With a bandgap of about 3.68 eV, Zn3Pb3TeV2O14 is a wide-gap material.

The accepted value for the bandgap of BaZn(SeO3)2 is 3.8 eV.

Take the bandgap of EuZn2Sb2 to be 0.45 eV.

Zinc aluminum sulfide has a 3.42 eV bandgap.

It takes 2.34 eV to lift an electron across the bandgap of Zn0.9Mn0.1Ga2Se4.

How wide is the bandgap in ZnSnP14? It's about 1.6 eV.